Table 5. Band gap of some solids
Material	E_g (eV)
TlBiS2	0.4
CuBiS2	1.65
YPdBi	0.1
CuBi(PSe3)2	1.2